Table 3. Energy gap of some solids
Material	E_g (eV)
SrSe	3.81
SrTiN2	1.63
Ag2SrSiS4	2.08
Na2SrSiS4	3.87
BaSrZnWO6	3.5
SrY2O4	6.1